| Crystal | E_g (eV) |
|---|---|
| LaNiAl | 0 |
| LaOs4Sb12 | 0 |
| K2La2Ti3O10 | 3.6 |
| Ba2La2Zn(WO6)2 | 3.75 |